Values from experiment

As measured, BaNdMn2O5.97 (P4/mmm) is found to have a unit cell of a = 3.899 Å, c = 7.725 Å.